Table 1. Bandgap of some solids
Material	E_g (eV)
KCu4Se3	0
tetrapotassium hexaniobate	3.3